Cu2GeSe3 exhibits a gap of 0.78 eV.

The valence and conduction bands of RbTaGeS5 are separated by 1.92 eV.

The gap of GeAs2 (1.06 eV) is narrower than that of Li0.9Zn0.1Ge1.9Ga0.1N3 (3.72 eV).